Table 5. Forbidden gap of some solids
Material	$E_g$ (eV)
LuFeO3	2.06
ZnFe2O4	1.9
Cs2NaFeCl6	2.07
FeNiSb6	0.16
FeGa2.466Al0.534	0.35
TlFeSe2	0.68
Fe2TiO5	2.2
FeOCl	1.9
FeNbO4	2.05
Fe2TiO4	2.12